Ga₅V₂ is a metal (E_g = 0 eV).

For FeGa2.634Al0.366, E_g = 0.4 eV.

Zn0.25Mn0.75Ga2Se4 exhibits a forbidden gap of around 2.52 eV.

CuAl0.5Ga0.5O2 exhibits a forbidden gap of around 2.84 eV.

UGa₂ has a forbidden gap of 0 eV. It is a metal.

Ir₂Ga₉ is a metallic conductor, and has no forbidden gap.